Values from experiment

Measurements on CsMnI3 (P63/mmc) yield a unit cell of a = 8.19 Å, c = 6.96 Å, 40.4 Å³ per atom.
Measurements on GdMgPt (P-62m) yield a unit cell of a = 7.38 Å, c = 4.09 Å, 21.4 Å³ per atom.
Measurements on CsRb(H2N)2 (Fm-3m, 295 K) yield a unit cell of a = 6.51 Å.
Measurements on Zn0.9Ga0.1N0.1O0.9 (P63mc) yield a unit cell of a = 3.25 Å, c = 5.22 Å.
By experiment, one obtains for SiH8C6NO2F3 (Pca21, 100 K) a unit cell of a = 11.12 Å, b = 9.28 Å, c = 7.98 Å, 9.8 Å³ per atom.
By experiment, one obtains for NdPdCd (P-62m, powder) a unit cell of a = 7.65 Å, c = 4.01 Å.
By experiment, one obtains for C25H22O6 (P-1, 293 K) a unit cell of 9.8 Å³ per atom.
Measurements on Nd26Ru8In9 (P4/mbm, polycrystal) yield a unit cell of c = 16.27 Å.
By experiment, one obtains for BaY2NiO5 (Immm, 294 K) a unit cell of a = 3.76 Å, b = 5.76 Å, c = 11.32 Å, 13.6 Å³ per atom.
By experiment, one obtains for Ce3AlN (Pm-3m, powder) a unit cell of a = 5.01 Å.
Measurements on CeBRh3 (Pm-3m, polycrystal) yield a unit cell of a = 4.18 Å.
Measurements on Ba2YCu4O8 (Cmmm, 11 K) yield a unit cell of a = 3.87 Å, b = 27.15 Å, c = 3.83 Å, 13.4 Å³ per atom.
By experiment, one obtains for EuBiW2O9 (Pnma, 293 K) a unit cell of a = 32.3 Å, b = 5.65 Å, c = 3.98 Å, 14.0 Å³ per atom.
By experiment, one obtains for Tl4Bi2S5 (Pnma) a unit cell of a = 16.76 Å, b = 4.09 Å, c = 17.4 Å, 27.1 Å³ per atom.
By experiment, one obtains for C3H8PO5N (P21/c, 293 K) a unit cell of 9.1 Å³ per atom.
By experiment, one obtains for C54H58Si2 (P-1, 90 K) a unit cell of a = 8.98 Å, b = 9.74 Å, c = 13.51 Å.